| Material | Bandgap (eV) |
|---|---|
| PbSbO2Br | 2.67 |
| Hg3AsS4Br | 2.43 |